Sr3SiO is known to have a band gap of approximately 0.84 eV.

The band gap of strontium bromide iodide is approximately 5.7 eV.